Band gap
- Ti0.25Zr0.75: 0 eV
- Zr3Al3C5: 0 eV
- bismuth zirconate: 2.27 eV
- CsZr0.5W1.5O6: 3.5 eV